CsGaSnS4
Band gap: 3.02 eV

europium sulfide (EuS)
Band gap: 1.65 eV

thallium monosulfide
Band gap: 0.9 eV

BaPrCuS3
Band gap: 2.1 eV

CuInS1.2Se0.8
Band gap: 1.16 eV

Li2Ga2GeS6
Band gap: 3.51 eV

digallium trisulfide
Band gap: 2.84 eV

NiTa3S6
Band gap: 0 eV

calcium thiogallate (CaGa2S4)
Band gap: 4.2 eV

LaSO
Band gap: 2.56 eV